Some typical values of the band gap are 2.4 eV for Cu(OH)Cl, 3.8 eV for Cu6Si6O24H12, 0 eV for LaH2 and 3.76 eV for Cu6Ge6O24H12.